Some typical values of the gap are 5.05 eV for Ca2SnO4, 0 eV for Pb3Ca, 0 eV for Ca3Ge13Rh4, 6.0 eV for Ca3Al2Ge3O12, 0.17 eV for CaAs3 and 0 eV for CaRh2.